Ca6SiGeO2
Energy gap: 0.84 eV

EuCdGeSe4
Energy gap: 2.25 eV

Cu0.675Ga0.62Ge0.365S2
Energy gap: 2.24 eV

Hg2GeSe4
Energy gap: 1.17 eV

RbBiGeS4
Energy gap: 2.23 eV

SrGe3
Energy gap: 0 eV